Researchers measured CaI2 (P-3m1) and found that its formation enthalpy is -536.4 kJ/mol.
When PdAu3 (Fm-3m, 298 K) is measured, the formation enthalpy is -32 kJ/mol.
When In0.2Pb0.8 (Fm-3m, 315 K) is measured, the formation enthalpy is 0.7949 kJ/mol.
Researchers measured BiBr3 (P21/c, at 298 K) and found that its formation enthalpy is -276 kJ/mol.
Researchers measured NaMgH3 (Pnma, from hydrogen's equilibrium pressures) and found that its formation enthalpy is -145 kJ/mol.
When MgWO4 (P2/c, 298 K) is measured, the formation enthalpy is -1517 kJ/mol.
When NaClO4 (Cmcm, 298.15 K) is measured, the formation enthalpy is -383.3 kJ/mol.
Researchers measured ZnO (P63mc, 298 K) and found that its formation enthalpy is -350.6 kJ/mol.
When MoB (I41/amd, powder, 298 K) is measured, the formation enthalpy is -103.9 kJ/mol.
When MgI2 (P-3m1, powder, 298 K) is measured, the formation enthalpy is -368.5 kJ/mol.
When Ga3Rh (P42/mnm, by direct synthesis calorimetry) is measured, the formation enthalpy is -179 kJ/mol.
When K2O (Fm-3m, 298 K) is measured, the formation enthalpy is -363.3 kJ/mol.
Researchers measured SnI2 (C2/m, at 298 K, from heats of solution) and found that its formation enthalpy is -144 kJ/mol.
Researchers measured RhY (Pm-3m) and found that its formation enthalpy is -152 kJ/mol.
When AuCu (P4/mmm) is measured, the formation enthalpy is -18 kJ/mol.
When SnS (Pnma) is measured, the formation enthalpy is -100 kJ/mol.